The band gap of Ba0.35Sr0.65Si2 is 1.15 eV. BaBiBS4's band gap is around 2.34 eV. Consider Ba2LaBiO6, which has a band gap of 1.6 eV. BaNbO2N is a semiconductor. Its band gap is 1.7 eV.